| Material | Band gap (eV) |
|---|---|
| Tl3SbS3 | 1.8 |
| La4FeSb2S10 | 1.0 |
| HfS1.66Se0.34 | 1.73 |
| SrCuSF | 3.1 |
| CsYbZnS3 | 2.61 |
| Tl2SnS3 | 1.44 |